What is the bandgap of CsB₃O₅? It is 7.42 eV. The conduction band of CsTl0.9Cl3 lies around 2.5 eV above its valence band.